CrSi2 (P6222, polycrystal): Cu fraction x on the Si sites up to which Cr(Si1-xCux)2 was obtained as a single-phase solid solution by arc melting and spark plasma sintering (x = 0.04 is 4% of Si replaced by Cu) | lab-measured | value 0.04 fraction of Si sites